formula & method & value [muB per Co atom] \\
\hline
Fe (Im-3m): Change in the total magnetic moment of bcc iron for each Fe atom replaced by Co in the dilute limit (slope of the mean moment per atom against Co atomic fraction; positive means the magnetisation rises) & experiment & 1.2 \\
Co4N (Pm-3m, film, 17 K): Average ordered moment per Co atom in ferromagnetic Co4N (spins parallel), saturated in 0.5 T at 17 K & experiment & 1.75 \\
Cu2O (Pn-3m, film): Net magnetic moment per Co atom in a Cu2O film with 5% of the Cu replaced by Co and codoped with 0.5% Al, which is ferromagnetic at room temperature (the film with Co alone was spin-glass-like, not ferromagnetic) & experiment & 0.44 \\